Bandgap
- Zn0.33Cd0.67Se: 1.99 eV
- K₂CdSnS₄: 2.2 eV
- CaCd₂P₂: 1.58 eV
- cadmium diarsenide: 1.0 eV